KSbP₂S₆'s band gap is 2.9 eV. The valence and conduction bands of B₂S₃ are separated by around 3.7 eV. How wide is the band gap in Li₄GeS₄? It's about 4.13 eV. Consider HgSb₄S₈, which has a band gap of 1.68 eV.